The band gap is 2.7 eV for Sr₂ZnMoO₆, 3.97 eV for Sr0.98Ba0.02SnO3, 3.2 eV for Sr₂MnGe₂OS₆ and 0.7 eV for Sr₃AlSb₃.